Cerium mononitride is a metal, with no band gap. The band gap is 1.8 eV in KCuCe2S6, against 0.08 eV in Ce3Pt3Sb4. It takes 1.8 eV to lift an electron across the band gap of ZnCe6Si2S14. Cerium (Ce) is metallic, so its band gap is 0 eV. CeAuSb2 is a metallic conductor, and has no band gap.